Values from experiment

compound, source, value [MW/(m2 K)]
"AlN (P63mc, film, along c, 295 K): Mean thermal conductance of one AlN/GaN interface (approximate) at room temperature in long-period superlattices of about 4 nm AlN and over 40 nm GaN, where it doesn't depend on GaN thickness; from the measured cross-plane conductivity with the layers' bulk resistances taken off", lab-measured, 620